For Mn₅Si₃, the gap is zero. Ce₂Rh₃Si₅ is a metal, with no gap. How wide is the gap in MgSiN₂? It's about 5.6 eV. What is the gap of UPt₂Si₂? It has none, as it is a metal. How wide is the gap in Mg0.457Mn0.543SiN2? It's 3.6 eV. IrSiZr is metallic, so its gap is 0 eV.